Reported measurements

composition & method & unit cell \\
\hline
HoSe (Fm-3m) & experiment & a = 5.666 Å \\
C12H14N4O6Zn (P-1, 293 K) & experiment & 9.92 Å³ per atom \\
Cs2CrH8Cl5O4 (C2/c) & experiment & 18.03 Å³ per atom \\
InBF4 (Pnma) & experiment & a = 9.173 Å, b = 5.727 Å, c = 7.349 Å, 16.09 Å³ per atom \\
MnH16C6N2Cl4 (P21/m, 296 K) & experiment & 10.61 Å³ per atom \\
C4H4N6O5 (P21/c, powder, 295 K) & experiment & b = 15.87 Å \\
LaTiO3 (Pnma, powder, orthorhombic perovskite, GdFeO3-type, Pbnm setting, 293 K) & experiment & a = 5.634 Å, b = 5.616 Å, c = 7.915 Å \\
KB5O8 (Pbca) & experiment & a = 7.418 Å, b = 11.702 Å, c = 14.745 Å, 11.43 Å³ per atom \\
C22H32S4 (P-1, 293.2 K) & experiment & a = 6.387 Å, b = 14.408 Å, c = 6.32 Å \\
C5H4N7O5 (P-1, 173 K) & experiment & 10.41 Å³ per atom \\
SiSe2 (Ibam) & experiment & a = 6.003 Å \\
N4H22RhC6Cl7 (C2/c, 123 K) & experiment & 10.76 Å³ per atom \\